The gap of BaSrInO₃F is approximately 4.08 eV.

La₄Re₆O₁₉ is metallic, so its gap is 0 eV.

For C₁₄H₁₄N₂O₂, the gap is 2.5 eV.

Bi0.6Dy0.4VO4 is a semiconductor with a gap of about 2.62 eV.

BaLa₂ZnO₅ is known to have a gap of around 4.7 eV.

BaLa₄Ti₄O₁₅ is a wide-gap material whose gap is 3.85 eV.

For Sm₂Ti₂S₂O₅, E_g = 2.0 eV.

For Ca₃WO₆, the gap is 3.6 eV.

Bi₂Pd(SeO₃)₄ is a semiconductor with a gap of 2.06 eV.

NiCr₂O₄ is known to have a gap of about 1.8 eV.